For BaCu₂S₂, E_g = 2.3 eV.

The accepted value for the forbidden gap of Hf₃Co(CuS₄)₂ is about 0.22 eV.

For EuCuBi, the forbidden gap is zero.

Ti0.995Cu0.005O2 has a forbidden gap of approximately 3.17 eV.

Mg₂Cu is a metallic conductor, and has no forbidden gap.

For Sr₃Sc₂Cu₂Se₂O₅, the forbidden gap is about 2.9 eV.

It takes about 3.47 eV to lift an electron across the forbidden gap of Cu₆Ge₆O₁₈.

What is the forbidden gap of CuAlBr₂Cl₂? It is 4.39 eV.

The forbidden gap in Cu2GeS1.8Se1.2 amounts to 1.43 eV.

The forbidden gap of Na₃CuSnSe₄ is 2.07 eV.